{"formula": "Re2NiO8 (P-3, powder): Curie-Weiss temperature of Ni(ReO4)2 from the high-temperature susceptibility (not an ordering temperature); positive means that the net exchange between Ni spins is ferromagnetic", "source": "experimental", "value [K]": 20.8}
{"formula": "MnSi (P213): Helimagnetic ordering temperature under a hydrostatic pressure of 0.44 GPa (about 30 K at ambient pressure)", "source": "experimental", "value [K]": 23.33}
{"formula": "NaHO (P21/m): Temperature at ambient pressure at which orthorhombic Cmcm NaOH (stable below) changes to monoclinic P21/m NaOH (stable above); a displacive, essentially second-order transition whose latent heat was too small to determine", "source": "experimental", "value [K]": 514}
{"formula": "CuGeO3 (Pmma): Approximate Néel temperature of the antiferromagnetic order (moments along the Cu chains) induced in CuGeO3 by replacing 2.4% of the Cu (not Ge) with Zn", "source": "experimental", "value [K]": 4.4}
{"formula": "SrAl4 (I4/mmm): Charge-density-wave ordering temperature of SrAl2Ga2 (half of the Al replaced by Ga, x = 0.5), taken as the temperature below which first-order X-ray satellites appear; lower than the 243 K of pure SrAl4", "source": "experimental", "value [K]": 42}
{"formula": "K2SnCl6 (P4/mnc): Measured temperature of the transition from tetragonal P4/mnc (stable above) to monoclinic P21/n (P21/c, No. 14; stable below)", "source": "experimental", "value [K]": 255}
{"formula": "Mn5Si3 (P63/mcm): Néel temperature (paramagnetic to collinear antiferromagnetic) of Mn3Fe2Si3, with 40% of Mn replaced by Fe (99 K in undoped Mn5Si3)", "source": "experimental", "value [K]": 120}
{"formula": "BaPbO3 (Imma, powder): Octahedral-tilt ordering temperature of Ba0.8Sr0.2PbO3 (20% of Ba replaced by Sr), at which the room-temperature tilted phase (monoclinic pseudocubic cell) turns tetragonal on heating; Sr raises it from 598 K in pure BaPbO3", "source": "experimental", "value [K]": 693}
{"formula": "AsS (P21/c, powder): Temperature at which realgar (P21/c) starts to turn into beta-As4S4 (C2/c) on stepwise heating; the change is sluggish and is complete at 573 K", "source": "experimental", "value [K]": 558}
{"formula": "Pt (Fm-3m): Spin-glass freezing temperature (low-field susceptibility maximum) of disordered fcc Pt with 8 at.% Mn", "source": "experimental", "value [K]": 12}
{"formula": "VCoSb (F-43m): Curie temperature of VCoSb, below which it orders as a weak itinerant ferromagnet", "source": "experimental", "value [K]": 45}
{"formula": "Nb3Sn (Pm-3n): Superconducting ordering temperature (Tc) of A15 Nb3Sn0.85In0.15, with 15% of the Sn replaced by In; it is the maximum of a series that starts at about 18 K in unsubstituted Nb3Sn and returns to about 18 K at 30% In", "source": "experimental", "value [K]": 18.26}
{"formula": "Y2Ni7 (R-3m, 3-layer polytype, polycrystal): Curie temperature (weak itinerant ferromagnetic order, ascribed to the rhombohedral phase) with 40% of the Y replaced by La, Y1.2La0.8Ni7; unchanged within the 2 K uncertainty from 53 K in Y2Ni7", "source": "experimental", "value [K]": 53}
{"formula": "VO2 (C2/m, polycrystal): Temperature at which the insulating M2 phase (C2/m, half of the V chains dimerized) turns into metallic rutile on heating, with 10% of the V replaced by Ti (pure VO2 goes from M1 to rutile at 342 K)", "source": "experimental", "value [K]": 350}
{"formula": "Lu2V2O7 (Fd-3m): Curie temperature, below which the V4+ spins order ferromagnetically (parallel) out of the paramagnetic state", "source": "experimental", "value [K]": 67.8}
{"formula": "La(CoP)2 (I4/mmm): Curie temperature of LaCo2P2, below which the Co moments order ferromagnetically (parallel, lying in the ab plane)", "source": "experimental", "value [K]": 133}
{"formula": "CuGeO3 (Pmma): Spin-Peierls (spin-singlet dimerisation) transition temperature of CuGeO3 with 0.74% of the Cu (not Ge) replaced by Zn; about 14 K undoped", "source": "experimental", "value [K]": 12.5}
{"formula": "Zn(CrS2)2 (Fd-3m): Temperature of the second magnetic transition of single-crystal ZnCr2S4 in zero field, below which commensurate collinear antiferromagnetic orders coexist with the helical order", "source": "experimental", "value [K]": 7.3}
{"formula": "Ti2CuS4 (Fd-3m): Spin-glass freezing temperature of spinel CuCr1.06Ti0.94S4 (53% of the Ti in CuTi2S4 replaced by Cr), the multicritical composition where ferromagnetism sets in", "source": "experimental", "value [K]": 7.4}
{"formula": "Al(FeB)2 (Cmmm): Antiferromagnetic Neel temperature with all Fe replaced by Mn (Mn2AlB2)", "source": "experimental", "value [K]": 315}
{"formula": "MoTe2 (P21/m): Temperature of the structural transition from monoclinic 1T' to polar orthorhombic Td stacking in undoped MoTe2 (x = 0 reference of a MoTe2-xSex series); mean of the resistivity kinks on cooling (247 K) and heating (257 K)", "source": "experimental", "value [K]": 252}
{"formula": "VO2 (P42/mnm, polycrystal): Critical (highest) temperature of the miscibility gap in rutile V1-xTixO2, at 34 mol% Ti; below it the solid solution unmixes spinodally along c into V-rich and Ti-rich layers", "source": "experimental", "value [K]": 830}
{"formula": "NiCO3 (R-3c, powder): Neel temperature (approximate), below which paramagnetic NiCO3 orders as an antiferromagnet with weak ferromagnetism", "source": "experimental", "value [K]": 25}
{"formula": "Ag2Se (P212121, polycrystal): Lower end of the narrow range (407 to 410 K) within which the orthorhombic-to-cubic (superionic) transition temperature stays as Te replaces Se in orthorhombic Ag2Se1-xTex (x from 0 up to about 0.7). It is the temperature itself, not a shift; the text gives no value for each x", "source": "experimental", "value [K]": 407}